E_g(K2CdSnS4) = 2.2 eV. Cu2CdGeS0.8Se3.2 and CdHgC4(SN)4 have energy gaps of 1.45 and 3.27 eV, respectively. The energy gap of Cd0.56Mg0.44Se (2.7 eV) is narrower than that of Rb2Cd(SeO3)2 (4.75 eV). SrCd2P2 is known to have an energy gap of around 1.29 eV.